- BaFeO3 (Pm-3m): Approximate Ba fraction x in cubic Sr1-xBaxFeO3 at which the helical spin order changes from A-type (Ba-rich side) to G-type (Sr-rich side), that is, with about 15% of the Ba in BaFeO3 replaced by Sr: value (measured) 0.85 Ba fraction of the A site